[experimental] Cs2AgInBr6 (Fm-3m, film, cubic double perovskite, UV-vis-NIR absorption corrected for interference, 300 K): optical gap = 1.6 eV
[experimental] SnO2 (P42/mnm, film, optical absorption, 295 K): optical gap = 3.7 eV
[experimental] WS1.87Se0.31 (P-6m2, 1 layer, A exciton absorption peak): optical gap = 1.9 eV
[experimental] C30H12O4 (P-1, film, UV-vis absorption onset): optical gap = 2.2 eV
[experimental] SnS0.34Se1.66 (P-3m1, piezoreflectance, 300 K): optical gap = 1.4 eV
[experimental] WSe2 (P63/mmc, nanostructure, 1 layer, micro-photoluminescence peak): optical gap = 1.6 eV
[experimental] Cu1.9Co0.1O (Pn-3m, film): optical gap = 2.2 eV
[experimental] Cs3Bi1.6Sb0.4Br9 (P-3m1, absorption edge): optical gap = 2.5 eV
[experimental] CH4N2O (P-421m, optical data): optical gap = 6.2 eV
[experimental] Cs3Sb2Cl9 (Pnma, orthorhombic beta phase, UV-vis diffuse reflectance): optical gap = 3.0 eV
[experimental] Ca0.97La0.03SnO3 (Pnma, film, transmission and reflection): optical gap = 4.6 eV
[experimental] WS1.14Se0.86 (P63/mmc, 1 layer, photoluminescence, 5 K): optical gap = 1.9 eV
[experimental] Cs4Cd(BiCl6)2 (R-3m, nanostructure, UV-vis absorption): optical gap = 3.5 eV
[experimental] Mg2SiO4 (Pnma, optical absorption and reflectivity): optical gap = 8.4 eV
[experimental] LiCaAlF6 (P-31c, VUV absorption edge at 112 nm): optical gap = 11.1 eV
[experimental] C20H6F12N2S2 (Ibam, powder, diffuse reflectance): optical gap = 2.9 eV
[experimental] NbNO (P21/c, at an unstated temperature, on a film): optical gap = 2.1 eV
[experimental] La2NiO4 (Cmce, for charge-transfer excitations, at an unstated temperature): optical gap = 4.0 eV
[experimental] Cs2SnCl2.68Br3.32 (Fm-3m, diffuse reflectance): optical gap = 3.5 eV